Energy gap
- RuSbTe: 0.5 eV
- CuPb₁₃Sb₇S₂₄: 1.44 eV